With a band gap of approximately 2.41 eV, HgGaInS4 is a semiconductor.

For Nb3In, the band gap is zero.